For Tl₂SnSe₃, Eg = 1.3 eV. Consider Ba(CuSe)₂, which has a band gap of 1.63 eV. Ga2Se0.6Te2.4 has a band gap of about 1.2 eV. TlFeSe₂ possesses a band gap of approximately 0.68 eV. The band gap is 1.0 eV in SnSe₂, against 0.52 eV in CuAuSe₄.